K₂Ag₂Sn₂S₆ is a semiconductor with a band gap of 2.43 eV.

Perchlorate of potash (KClO₄) (E_g = 6.0 eV) is an insulator.

The accepted value for the band gap of K₃Sm(AsS₄)₂ is about 2.2 eV.

K₃Sb (α) is a semiconductor whose band gap is approximately 1.1 eV.